CuBi2O4
Energy gap: 1.75 eV

Na0.75Cu0.25In5S8
Energy gap: 1.85 eV

copper(I) nitride (Cu3N)
Energy gap: 1.75 eV

CsHfCuS3
Energy gap: 1.7 eV